Na₃BiO₄ is known to have a band gap of about 2.61 eV. With a band gap of around 4.55 eV, Bi(BO₂)₃ is a wide-gap material. Take the band gap of HgBi₂S₄ to be 1.41 eV. What is the band gap of La₄Bi₃? It has none, as it is a metal.